AgLaSiS4 (P21/c) exhibits a band gap of 3.33 eV. LaCu6 is a metallic conductor, and has no band gap. GeLaPt is a metallic conductor, and has no band gap. The conduction band of La5As2S9Cl3 lies 2.87 eV above its valence band. LaBS3 possesses a band gap of 3.18 eV. The band gap of Ir3La is 0 eV, as it is metallic.